| Material | Band-gap energy (eV) |
|---|---|
| Ba₃(VO₄)₂ | 3.8 |
| RbCu₂VS₄ | 1.45 |
| CaV₂O₄ | 0.07 |
| NaV₂O₅ | 0.9 |